Consider SrSn(PO₄)₂, which has an energy gap of 3.76 eV. For BaSn₂S₅, the energy gap is 2.35 eV. Cu₄SnS₄'s energy gap is approximately 0.92 eV. Consider La₃SnGa₅O₁₄, which has an energy gap of 4.6 eV. The energy gap of Cs₂SnGeBr₆ is 1.9 eV. Going from stannic selenide to SnZrSe₃, the energy gap rises from 1.0 eV to 1.07 eV. The energy gap of ZnSnP₁₄ is 1.6 eV. The energy gap in Tl₂SnTe₅ amounts to 0.25 eV. HgEuSnS₄ possesses an energy gap of approximately 2.14 eV.